Cu2Sn3S7 exhibits a band gap of 0.93 eV. SnS1.7Se0.3 is a semiconductor with a band gap of 1.87 eV. RbBiS2 is characterized by a band gap of about 1.36 eV. Nickel cobalt sulphide is a metal, with no band gap.